The band gap in holmium vanadate (HoVO4) amounts to about 3.79 eV. RbPb2Nb3O10's band gap is 2.6 eV. The band gap of CaV2O4 (0.07 eV) is narrower than that of Bi(BO2)3 (4.55 eV). Tin(IV) iodate (Sn(IO3)4) is a wide-gap material. Its band gap is around 3.96 eV. The band gap in bismuth manganese trioxide (BiMnO3) amounts to 0.9 eV.